Laboratory data

Experiments find that PbF2 (Fm-3m, 300 K) has a highest zone-centre phonon of 257 cm⁻¹.
Experiment gives (Bi0.4Sb0.6)2Te3 (R-3m, rhombohedral tetradymite, 300 K) a highest zone-centre phonon of 163.5 cm⁻¹.
Experiments find that K2PtI6 (P21/c, 295 K) has a highest zone-centre phonon of 184 cm⁻¹.
Experiments find that RbAuC2 (P4/mmm, powder) has a highest zone-centre phonon of 1991 cm⁻¹.
Experiments find that YCrO4 (I41/amd, powder) has a highest zone-centre phonon of 863.1 cm⁻¹.
Experiment gives NaIO4 (I41/a, powder, 293 K) a highest zone-centre phonon of 847.3 cm⁻¹.
Experiment gives InSe (R3m, gamma (layered)) a highest zone-centre phonon of 227 cm⁻¹.
Experiments find that Si (Fd-3m, diamond cubic) has a highest zone-centre phonon of 520 cm⁻¹.
Experiment gives SmN (Fm-3m, film, rock salt, 300 K) a highest zone-centre phonon of 242 cm⁻¹.
Experiment gives TmMnO3 (Pnma, polycrystal, 295 K) a highest zone-centre phonon of 619 cm⁻¹.
Experiment gives Bi2Ga4O9 (Pbam, powder) a highest zone-centre phonon of 851 cm⁻¹.
Experiment gives NdVO4 (I41/amd) a highest zone-centre phonon of 871.1 cm⁻¹.
Experiment gives LiCoO2 (R-3m, powder) a highest zone-centre phonon of 594 cm⁻¹.
Experiment gives CdAl2S4 (I-4, at room temperature, by Raman scattering, on a single crystal) a highest zone-centre phonon of 447 cm⁻¹.
Experiment gives CuS (P63/mmc, powder, hexagonal covellite) a highest zone-centre phonon of 474.6 cm⁻¹.
Experiments find that K3AuSe13 (P2/c, powder) has a highest zone-centre phonon of 264 cm⁻¹.